{"formula": "Mn2As (P4/nmm, powder, 295 K): Ordered moment (magnitude) per Mn(II) atom, the square-pyramidal 2c site, in antiferromagnetic Mn2As at room temperature; moments lie perpendicular to c, Mn(II) is antiparallel to the Mn(I) of its three-layer set, and the magnetic cell is doubled along c", "source": "experimental", "value [muB]": 3.5}
{"formula": "Mn3Ge (P63/mmc, powder, 300 K): Ordered moment per Mn atom at 300 K under 4.7 GPa of hydrostatic pressure, where the order is refined as collinear ferromagnetic along c (uncertainty 0.1 muB)", "source": "experimental", "value [muB]": 1.8}
{"formula": "Mn3Sn (P63/mmc, powder, 5 K): Ferromagnetic (c-axis) component of the ordered moment per Mn/Fe atom, averaged over the site, at 5 K in canted Mn2.2Fe0.8Sn (26.7% of the Mn replaced by Fe)", "source": "experimental", "value [muB]": 1.29}
{"formula": "Al(FeB)2 (Cmmm, powder, 3 K): Ferromagnetic component along a of the ordered moment per Fe/Mn site at 3 K, with Mn on 22.8% of the Fe sites; 1.30 muB without Mn", "source": "experimental", "value [muB]": 0.97}
{"formula": "CrAs (Pnma, powder, 1.5 K): Ordered Cr moment in helimagnetic CrAs at ambient pressure and 1.5 K (unstrained reference of a hydrostatic-pressure series)", "source": "experimental", "value [muB]": 1.73}
{"formula": "MnGaPt (P63/mmc, powder, 10 K): Ferromagnetic (c-axis) component of the ordered moment per Mn atom at 10 K in the canted spin-density-wave state, where the total local moment is modulated between 3.4 and 4.5 muB", "source": "experimental", "value [muB]": 3.1}
{"formula": "Fe3Ge (P63/mmc): Ordered magnetic moment per Fe atom in the ferromagnetic state (Fe spins parallel) of hexagonal D019 Fe3Ge", "source": "experimental", "value [muB]": 2}
{"formula": "Al(FeB)2 (Cmmm, 5 K): Saturation moment at 5 K per transition-metal atom (Fe/Mn average) with Mn on 46% of the Fe sites; 1.22 muB without Mn", "source": "experimental", "value [muB]": 0.23}
{"formula": "Mg(MnSn)6 (P6/mmm, powder, 2 K): Ordered moment per Mn atom at 2 K in the ferromagnetic state (all Mn planes parallel, moments in the basal plane)", "source": "experimental", "value [muB]": 2.32}
{"formula": "Mn3Sn (P63/mmc, powder, 5 K): Ordered ferromagnetic moment (along c) per Mn/Fe atom, averaged over the site, at 5 K in Mn1.6Fe1.4Sn (46.7% of the Mn replaced by Fe)", "source": "experimental", "value [muB]": 1.68}
{"formula": "Lu2V2O7 (Fd-3m, 2 K): Saturation moment per V atom (approximate) in the ferromagnetic state, with the V spins parallel, at 2 K", "source": "experimental", "value [muB]": 1}
{"formula": "Co (Fm-3m, film): Ordered moment per Co atom in ferromagnetic (parallel-spin) fcc cobalt, as an epitaxial film on Cu(001) between 0.7 and 2 nm thick; uncertainty 0.25 muB", "source": "experimental", "value [muB]": 1.8}
{"formula": "NiCO3 (R-3c, powder, 4.5 K): Ordered moment per Ni atom at 4.5 K (antiferromagnetic component, +/-0.039), with spins parallel within each Ni plane, alternating in sign from one plane to the next along c, and lying perpendicular to c", "source": "experimental", "value [muB]": 1.903}